Measured properties

Researchers measured LaMn2Si2 (I4/mmm, give or take 0.08, the ferromagnetic component of a canted order, at 3 K, by neutron diffraction, on a powder) and found that its net moment is 3.44 μB per formula unit.
When Co2FeGa (Fm-3m) is measured, the net moment is 5.04 μB per formula unit.
When MnSbPt (F-43m, at 2 K, by SQUID magnetometry, on a single crystal) is measured, the net moment is 4.12 μB per formula unit.
When VFe (Pm-3m, roughly) is measured, the net moment is 0.82 μB per formula unit.
Researchers measured Ba2FeReO6 (Fm-3m, roughly, by high-field magnetisation) and found that its net moment is 3 μB per formula unit.